rubidium tetrachloroaurate(III) (RbAuCl₄)
Band gap: 2.37 eV

RbEuAsS₃
Band gap: 2.0 eV